Laboratory data

Experiments find that NdP5O14 (P21/c, 250 K) has a unit cell of 12.8 Å³ per atom. Experiment gives ZrZn (Pm-3m) a unit cell of a = 3.34 Å, 18.6 Å³ per atom.